The bandgap is 0 eV for TiTe₂ and 3.7 eV for Pr₂TeO₆.